Pb₁₀Ag₃Sb₁₁S₂₈ has a 1.39 eV energy gap.

AgRhO₂'s energy gap is around 1.7 eV.

Ag₂MnSnS₄ is a semiconductor with an energy gap of 2.0 eV.

The conduction band of AgTe lies about 0.73 eV above its valence band.

The valence and conduction bands of AgFeSe₂ are separated by about 0.23 eV.

Ag₂F is a metal, with no energy gap.

How wide is the energy gap in AgIn₅Se₈? It's approximately 1.1 eV.

The energy gap of CuAgZnSnS₄ is around 1.4 eV.

AgIn₂ has an energy gap of 0 eV. It is a metal.

For Ag₂BaSiSe₄, E_g = 1.83 eV.